$E_g$(Si0.096Ge0.882Sn0.022) = 0.74 eV. OsSi2 is a semiconductor. Its band gap is approximately 1.4 eV. For Y3Si5N9O, the band gap is 4.0 eV. How wide is the band gap in SiSe2? It's around 2.4 eV. NbSi2 is metallic, so its band gap is 0 eV. Nb3Si is metallic, so its band gap is 0 eV.